| Material | Band gap (eV) |
|---|---|
| Li2In2GeS6 | 3.45 |
| NaInSnS4 | 2.4 |
| In2Cu0.9AgTe4 | 0.89 |
| CsInSn2S6 | 2.47 |
| Cu0.2Ag0.8InTe2 | 0.93 |
| Ce2PdIn8 | 0 |
| InCuSnS4 | 1.52 |
| BaIn2Se4 | 2.62 |
| Ce3In | 0 |
| Ir6In32S21 | 1.48 |